With a forbidden gap of about 1.94 eV, Rb2Gd4Cu4S9 is a semiconductor.

Gd3Sc2Ga3O12 is an insulator with a forbidden gap of about 6.4 eV.

Take the forbidden gap of Gd2SnSe5 to be 1.7 eV.

Another example is Zn2InGaO5, with a forbidden gap of approximately 3.23 eV.